BaPtSi3 is metallic, so its band gap is 0 eV.

Y3Pt4Ge13 is a metal (E_g = 0 eV).

What is the band gap of UPt5? It has none, as it is a metal.

CeInPt4 is a metal, with no band gap.

PtZr is a metal, with no band gap.

V3Pt is metallic, so its band gap is 0 eV.